Reported measurements

compound, source, value [at.% Y]
"Th (Fm-3m, 1023 K): Solubility limit of Y in fcc Th at 750 degC: the Y content above which the fcc solid solution coexists with the hexagonal Y-rich one (whose boundary is at 69 at.% Y)", measured, 49
"ZrAl3 (I4/mmm, polycrystal, 873 K): Solid solubility limit of Y in tetragonal ZrAl3 at 873 K, in atomic percent of all atoms: the most Y that the phase took up, in place of Zr (measured phase composition 73.21 Al, 2.56 Y, 24.23 Zr at.%), in equilibrium with Al3Y and Al2Y", measured, 2.56